Band gap
- Dy₃GaS₆: 2.8 eV
- CsZnDyTe₃: 2.12 eV
- CsCdDySe₃: 2.57 eV
- Er(FeGe)₂: 0 eV
- ErPdSb: 0.28 eV
- ErNi0.96Sb: 0.1 eV
- ErV₂BiO₈: 2.63 eV
- ErB₄Rh₄: 0 eV
- TlErP₂Se₆: 2.13 eV
- Er₂Al₃Si₂: 0 eV